MnF₂ has a 9.0 eV bandgap.

AgF₂ has a 2.2 eV bandgap.

For EuIr₄In₂Ge₄, E_g = 0.26 eV.

E_g(Eu₄O₄Se₃) = 1.26 eV.

The bandgap of Li₂EuGeS₄ is around 2.54 eV.

It takes 6.26 eV to lift an electron across the bandgap of Ba0.999Eu0.001ClI.